For C20H6F12N2S2, $E_g$ = 2.91 eV.

The band gap is 2.6 eV in Si6O3H6, against 0.94 eV in Ca5Bi2(NH)2.

The band gap is 15.0 eV in H2, against 2.08 eV in C18H10Cl2O2S2.

With a band gap of 3.6 eV, zinc hydroxyfluoride is a wide-gap material.

Rubidium hydride (RbH) has a band gap of 4.91 eV.

How wide is the band gap in C18H14N2O2S2? It's about 2.46 eV.

The conduction band of SiH0.8O0.1Cl0.1 lies approximately 2.53 eV above its valence band.

Another example is C10H4N4S4, with a band gap of around 2.61 eV.